For Cd0.2995Hg0.7005Te, Eg = 0.23 eV. The forbidden gap of Mn0.5Cd0.5S (2.24 eV) is narrower than that of cadmium(II) iodide (3.5 eV). The accepted value for the forbidden gap of Cd2P3Cl is 1.87 eV. Take the forbidden gap of cadmium silicon arsenide (CdSiAs2) to be approximately 1.55 eV. Cd3PCl3 is a semiconductor. Its forbidden gap is 2.7 eV. The valence and conduction bands of Tl4CdI6 are separated by about 2.8 eV. The forbidden gap in Eu(CdSb)2 amounts to about 0.52 eV. Hg0.316Cd0.684Se (Eg = 1.03 eV) is a semiconductor. It takes around 2.59 eV to lift an electron across the forbidden gap of Li4CdSn2S7.